Pb3MgNb2O9
Band gap: 3.41 eV

MgO
Band gap: 7.8 eV